Experimental results

Researchers measured Ta0.79Nb0.21VO5 (Pnma) and found that its unit cell is a = 11.89 Å, b = 5.529 Å, c = 6.95 Å.

When H7C5SNO5 (P21/c, 293 K) is measured, the unit cell is 10.00 Å³ per atom.

Researchers measured CsCaCO3F (P-62m) and found that its unit cell is a = 9.3 Å, c = 4.54 Å.

Researchers measured (C6H5C2H4NH3)2PbBr4 (P-1, powder, triclinic 2D Ruddlesden-Popper perovskite, 300 K) and found that its unit cell is a = 11.61 Å, b = 11.62 Å, c = 17.57 Å.